With a band gap of 1.68 eV, Y2NiMnO6 is a semiconductor.

InNi3 is a metallic conductor, and has no band gap.

What is the band gap of YNi5? It has none, as it is a metal.

How wide is the band gap in Li0.062Ni0.938O? It's about 3.89 eV.

The accepted value for the band gap of NiGa2S4 is 1.5 eV.

Ni21Zr8 is a metal, with no band gap.

For NiBr2, the band gap is around 3.5 eV.

What is the band gap of NiTi? It has none, as it is a metal.

NiSbS is a metallic conductor, and has no band gap.

Ni is a metal, with no band gap.